Laboratory data

Measurements on AlGa3As4 (F-43m) yield an elastic constant C11 of 119 GPa.

Measurements on ZnSb (Pbca, 300 K) yield an elastic constant C11 of 92 GPa.

Measurements on Fe0.667Ni0.333 (Fm-3m) yield an elastic constant C11 of 133 GPa.

Measurements on MgAl2O4 (Fd-3m, spinel) yield an elastic constant C11 of 283 GPa.

Measurements on CeRu4Sb12 (Im-3, filled skutterudite, 4.2 K) yield an elastic constant C11 of 155 GPa.

By experiment, one obtains for InPS4 (I-4) an elastic constant C11 of 44 GPa.

Measurements on Ni2MnGa (Fm-3m) yield an elastic constant C11 of 152 GPa.

Measurements on MgSiO3 (R-3) yield an elastic constant C11 of 457 GPa.

Measurements on FeCO3 (R-3c, by Brillouin spectroscopy) yield an elastic constant C11 of 229 GPa.

By experiment, one obtains for BaClF (P4/nmm) an elastic constant C11 of 72 GPa.

Measurements on TlCdF3 (Pm-3m) yield an elastic constant C11 of 103 GPa.

By experiment, one obtains for Ga2O3 (C2/m) an elastic constant C11 of 220 GPa.

Measurements on Ta0.785W0.215 (Im-3m, 298 K) yield an elastic constant C11 of 310 GPa.

By experiment, one obtains for Ca3TaGa3(SiO7)2 (P321, 4.2 K) an elastic constant C11 of 160 GPa.

By experiment, one obtains for TiB2 (P6/mmm, 300 K) an elastic constant C11 of 654 GPa.

By experiment, one obtains for Gd (P63/mmc) an elastic constant C11 of 68 GPa.